Measured properties

Experiment gives Pd (Fm-3m) a unit cell of a = 3.958 Å, 15.50 Å³ per atom.
Experiments find that BaNaP (P-62m) has a unit cell of a = 7.94 Å, c = 4.676 Å, 28.37 Å³ per atom.
Experiments find that AlH12N3O15 (C2/c) has a unit cell of 9.63 Å³ per atom.
Experiment gives C4H10Cl4WO2 (Cc, 100 K) a unit cell of a = 8.077 Å, b = 11.309 Å, c = 11.741 Å.
Experiments find that CsMnC3S3N3 (P21/c, 300 K) has a unit cell of 22.14 Å³ per atom.
Experiment gives As3H5O10 (P-1) a unit cell of 10.29 Å³ per atom.
Experiments find that C17H13 (P-1, 293 K) has a unit cell of 10.47 Å³ per atom.
Experiment gives H5C5SNO3 (Pbca, 298 K) a unit cell of a = 7.187 Å, b = 11.444 Å, c = 14.967 Å, 10.26 Å³ per atom.
Experiment gives H18PbC6I6N2 (P21/c, 173 K) a unit cell of 16.12 Å³ per atom.
Experiment gives LaIr2 (Fd-3m) a unit cell of a = 7.694 Å.
Experiments find that C5H8ON2SIBr (P-1, 294 K) has a unit cell of 13.41 Å³ per atom.
Experiments find that K3TaF8 (P63mc, 298 K) has a unit cell of a = 8.253 Å, c = 6.32 Å, 15.53 Å³ per atom.
Experiments find that CdH12C5NCl3 (P21/c, 230 K) has a unit cell of 11.13 Å³ per atom.
Experiments find that LaAgSb2 (P4/nmm, tetragonal high-temperature phase) has a unit cell of a = 4.39 Å, c = 10.84 Å.
Experiment gives Tb2Mg3Ni2 (Cmmm, 295 K) a unit cell of a = 3.979 Å, b = 21.203 Å, c = 3.658 Å, 22.04 Å³ per atom.
Experiments find that V0.9375Co0.0625 (Im-3m) has a unit cell of a = 3.009 Å.
Experiment gives BaCu2S2 (Pnma) a unit cell of a = 9.308 Å, b = 4.061 Å, c = 10.408 Å, 19.67 Å³ per atom.
Experiment gives YbCoC2 (Amm2, powder, orthorhombic CeNiC2-type, Amm2 setting, 300 K) a unit cell of a = 3.439 Å, b = 4.495 Å, c = 5.999 Å.
Experiment gives W2I4O3 (C2/m, 100 K) a unit cell of c = 9.248 Å.
Experiments find that HoH2 (Fm-3m) has a unit cell of a = 5.165 Å.
Experiment gives SiB6 (Pm-3m) a unit cell of a = 4.13 Å, 10.06 Å³ per atom.
Experiments find that SnTe (Fm-3m) has a unit cell of a = 6.317 Å.
Experiment gives Co1.1Ni0.9Zn11 (I-43m, 293 K) a unit cell of a = 8.975 Å.
Experiments find that Li2CuO2 (Immm, powder, 295 K) has a unit cell of c = 9.426 Å.